Cu2.03Zn1.04Ge0.66Si0.31Se4 is a semiconductor. Its bandgap is around 1.47 eV. CsBiGeS4 has a 2.28 eV bandgap. CoGe2 is a metal, with no bandgap. CuAlGeSe4 has a 2.25 eV bandgap.